It takes 1.11 eV to lift an electron across the forbidden gap of Li3SrMnN3.

Li2SrGeS4 possesses a forbidden gap of 3.75 eV.

Another example is Sr2ZnTeO6, with a forbidden gap of 4.14 eV.

The conduction band of Sr3AlSb3 lies around 0.7 eV above its valence band.

SrCdSnSe4 is a semiconductor whose forbidden gap is around 1.54 eV.

The forbidden gap in Sr2SnS5 amounts to about 2.38 eV.

Sr3Ge2O4Se3 is known to have a forbidden gap of approximately 2.96 eV.

How wide is the forbidden gap in Sr2Nb2O7? It's about 3.9 eV.

Consider SrPbO3, which has a forbidden gap of 1.76 eV.

SrMg3SiN4 possesses a forbidden gap of 3.9 eV.